ScTlS₂ is a semiconductor. Its band gap is 1.51 eV.

TlBr (E_g = 2.68 eV) is a semiconductor.

Another example is Tl₂GeS₃, with a band gap of 2.3 eV.

Tl₄PbSe₃ is a narrow-gap material with a band gap of approximately 0.34 eV.